Gap
- thallium(III) oxide (Tl2O3): 1.4 eV
- Tl2InGaTe4: 0.88 eV
- Tl2SnS3: 1.44 eV
- TlPb2Br0.5I4.5: 2.39 eV
- TlNi2S2: 0 eV
- TlHgCl3: 2.74 eV
- Tl2SiSe3: 2.1 eV
- Tl4PbSe3: 0.34 eV
- Tl7Sb2: 0 eV
- Tl0.8In0.8Sn0.2Se2: 1.79 eV